Some typical values of the forbidden gap are 3.4 eV for tin dibromide (SnBr2), 2.1 eV for CsSnBr2.01Cl0.99, 2.3 eV for SnP2S6, 2.3 eV for Nb2SnO6, 0.25 eV for Tl2SnTe5 and 1.95 eV for TlGaSnSe4.